Some typical values of the band-gap energy are 0.62 eV for Ge30P16Te8, 0 eV for Sc6OsTe2, 0.69 eV for ditellurium iodide and 0.72 eV for Hg3In2Te6.